Ca2Sb2O2S3 possesses a forbidden gap of 2.36 eV.

E_g(dicalcium stannide) = 0.9 eV.

CaMnGe2O6 exhibits a forbidden gap of 3.44 eV.

With a forbidden gap of about 8.3 eV, La2CaB10O19 is an insulator.

Calcium iridate has a forbidden gap of 0.34 eV.

CaIr2 is metallic, so its forbidden gap is 0 eV.